The energy gap of dibarium nitride (Ba2N) is 0 eV, as it is metallic.

C18H42Bi2I9N3 is a semiconductor. Its energy gap is 2.02 eV.

For thorium(IV) nitride, the energy gap is 1.7 eV.

Consider magnesium silicon nitride, which has an energy gap of approximately 5.6 eV.